| Crystal | Gap (eV) |
|---|---|
| MnPS3 | 3.0 |
| CaMnO3 | 1.55 |
| MnPSe3 | 2.27 |
| Cd0.89Mn0.11Te | 1.75 |
| Yb(MnSb)2 | 0.4 |
| BiMn2O5 | 1.2 |
| MnAl6 | 0 |
| Be22Mo | 0 |
| Ni2Mo3O8 | 1.7 |
| ZrMo2 | 0 |